HfZn₂ has no band gap: it is a metal.

Zn0.05Cd0.95S is a semiconductor whose band gap is 2.48 eV.

Consider BaZnSnSe₄, which has a band gap of about 1.88 eV.

Mn0.47Zn0.53SiN2 is a wide-gap material whose band gap is about 3.8 eV.

Sr2Ni0.2Zn0.8TeO6 is known to have a band gap of about 4.05 eV.

The band gap of Cu₂ZnGeS₄ (orthorhombic) is 2.1 eV.

Zn₂Te₃O₈ is a wide-gap material with a band gap of about 3.75 eV.

ZnFe₂O₄ is a semiconductor. Its band gap is 1.9 eV.

CsGdZnS₃ (E_g = 3.7 eV) is a wide-gap material.

E_g(Ba0.75Sr1.25ZnWO6) = 3.58 eV.